SiC (P63mc): Solubility limit of gold in SiC: the highest Au concentration taken up uniformly by crystals doped during sublimation growth (for most impurities reached above 2400 degC on the (0001) Si face; lattice site not determined) | measured | value 4.9 1e16 cm-3